Experimental results

formula, source, formation enthalpy [kJ/mol]
"PbO (P4/nmm, tetragonal alpha-PbO)", measured, -221
"V6O11 (P-1, powder, 298.15 K)", measured, -4100
TeO2 (P41212), measured, -323
"FeS (P-62c, powder)", measured, -101
"Cu3Se2 (P-421m, powder, 298.15 K)", measured, -99
"TiRu (Pm-3m, by calorimetry)", measured, -154
"CaAg2 (Imma, by solution calorimetry)", measured, -72
"RuSb2 (Pnnm, powder)", measured, -50
"Ba2SiO4 (Pnma, 298 K)", measured, -2300
"RuGa2 (Fddd, powder)", measured, -123
"La(HO)3 (P63/m, powder, 298.15 K)", measured, -1420
USi (I4/mmm), measured, -80
"FeClO (Pmmn, powder, 298.15 K)", measured, -411
USi3 (Pm-3m), measured, -132
"Mg2Pt (I4/mcm, powder, 298 K)", measured, -196
C14H10 (P21), measured, 110
"Ce3Al11 (Immm, powder, 300 K)", measured, -574
"CsCdBr3 (P63/mmc, powder, 298.1 K)", measured, -743
Sc5Pb3 (P63/mcm), measured, -490
"La2Zn17 (R-3m, powder, 298 K)", measured, -473
RuS2 (Pa-3), measured, -206
"Co2MnGe (Fm-3m, give or take 0.031, at 298 K, by direct synthesis calorimetry)", measured, -127
"MgH8SO8 (P21/c, powder, 298.15 K)", measured, -2500
"CsH (Fm-3m, powder, 298.15 K)", measured, -54